Gap
- cadmium indium sulfide: 2.28 eV
- sodium indate (NaInO2): 3.9 eV
- InCuSeS: 1.2 eV
- Cu0.75Ag0.2InTe2: 0.93 eV
- yttrium indate (YInO3): 3.8 eV
- KInSn2S6: 2.17 eV